Cs₂Nb₄O₁₁ has a 3.7 eV band gap.

CsTl0.9Cl3 is characterized by a band gap of 2.5 eV.

CsIO₃ has a wider band gap (4.2 eV) than CsMoO₃(IO₃) (3.1 eV).

Cs₂LiYBr₆ is characterized by a band gap of about 5.7 eV.

What is the band gap of CsIn0.33W1.67O6? It is about 3.5 eV.